Ca0.96Na0.04Al1.96Si2.04O8 (P-1) | measured | elastic constant C12 64 GPa
MoPbO4 (I41/a) | measured | elastic constant C12 68.3 GPa
CeRu2Si2 (I4/mmm, tetragonal ThCr2Si2-type, 300 K) | measured | elastic constant C12 67 GPa
Nb0.91Mo0.09 (Im-3m, 4.2 K) | measured | elastic constant C12 132.8 GPa
VSi2 (P6422) | measured | elastic constant C12 50.6 GPa
Bi12TiO20 (I23, 295 K) | measured | elastic constant C12 28 GPa
SiO2 (P3221, 303 K) | measured | elastic constant C12 6.868 GPa
TiN (Fm-3m, film) | measured | elastic constant C12 165 GPa
Ti (P63/mmc, hcp alpha) | measured | elastic constant C12 92 GPa
MgZn2 (P63/mmc) | measured | elastic constant C12 45.45 GPa
K (Im-3m) | measured | elastic constant C12 3.15 GPa
Ca3Al2(SiO4)3 (Ia-3d, 295 K) | measured | elastic constant C12 91 GPa
Sr (Fm-3m) | measured | elastic constant C12 12.04 GPa
Tl (P63/mmc, 300 K) | measured | elastic constant C12 35.4 GPa
K2SeBr6 (Fm-3m) | measured | elastic constant C12 13.5 GPa
Fe82.33Ga17.6C0.07 (Im-3m) | measured | elastic constant C12 130 GPa
FeF2 (P42/mnm, at 1.5 K) | measured | elastic constant C12 98.7 GPa
Gd (P63/mmc) | measured | elastic constant C12 25.59 GPa
YCu (Pm-3m) | measured | elastic constant C12 47.7 GPa
NaCl (Fm-3m, 300 K) | measured | elastic constant C12 13.1 GPa
AgBr (Fm-3m, 300 K) | measured | elastic constant C12 32.7 GPa
Fe2SiO4 (Pnma) | measured | elastic constant C12 93.7 GPa
Nb0.75Mo0.25 (Im-3m, 298 K) | measured | elastic constant C12 141.1 GPa
AlPO4 (P3221) | measured | elastic constant C12 7.2 GPa
Ca(HO)2 (P-3m1) | measured | elastic constant C12 30.2 GPa
Zn0.74Fe0.18Mg0.08Al1.99O4 (Fd-3m) | measured | elastic constant C12 169 GPa
Nb0.28Mo0.72 (Im-3m, 298 K) | measured | elastic constant C12 146.6 GPa
Ir (Fm-3m, 300 K) | measured | elastic constant C12 242 GPa
ZnP2 (P41212) | measured | elastic constant C12 30.76 GPa
CrSi2 (P6422) | measured | elastic constant C12 45.3 GPa
MgO (Fm-3m, rocksalt) | measured | elastic constant C12 95.4 GPa
CO (P63/mmc, 62 K) | measured | elastic constant C12 1.212 GPa